LaPdSi3 has a band gap of 0 eV. It is a metal. Take the band gap of PdS to be around 1.6 eV. Pd3Te is metallic, so its band gap is 0 eV. The accepted value for the band gap of K2PdCl4 is approximately 1.83 eV. The band gap of PdAuScAl is 0 eV, as it is metallic. PdSbTe has a band gap of 0 eV. It is a metal. ScPdSi is metallic, so its band gap is 0 eV. Pd2Si is a metal, with no band gap. SrPd2Sb2 is a metallic conductor, and has no band gap. BiPd2 is metallic, so its band gap is 0 eV.